Table 5. Band-gap energy of some solids
Material	$E_g$ (eV)
NiPS3	1.6
NpNiSi2	0
Sr2NiWO6	3.17
NiOOH	1.75
NiTe2	0
SrNiSn3	0